Laboratory data

InCuSe2 (I-42d, polycrystal): Solubility limit of Mn in CuInSe2: the largest z giving a single-phase solid solution (CuIn)1-zMn2zSe2, where z is the fraction of both Cu and In replaced by Mn by measurement -> value 0.32 fraction of cation sites